Laboratory data

HfRuP (P-62m, the upper end of a transition 1.6 K wide, by ac magnetic susceptibility, on a sintered polycrystal) | experimental | superconducting temperature 12.7 K
NbSiAs (P4/nmm) | experimental | superconducting temperature 8.2 K
V3Ga (Pm-3n) | experimental | superconducting temperature 16.5 K
Ba2CaCu2O7Tl (P4/mmm) | experimental | superconducting temperature 80 K
Ir2Si2Th (P4/nmm, by magnetisation, resistivity and heat capacity) | experimental | superconducting temperature 2 K
LaOs4As12 (Im-3, by heat capacity) | experimental | superconducting temperature 3.2 K
BiPd (P21, by electrical resistivity) | experimental | superconducting temperature 3.87 K
CaIr2 (Fd-3m, by specific heat, on a polycrystal) | experimental | superconducting temperature 5.8 K
MoPRu (Pnma) | experimental | superconducting temperature 15.5 K
Ge12Pt4Th (Im-3) | experimental | superconducting temperature 4.75 K
LaNiPO (P4/nmm, roughly) | experimental | superconducting temperature 3 K
Re3B (Cmcm, by magnetisation measurements, on a polycrystal) | experimental | superconducting temperature 5.1 K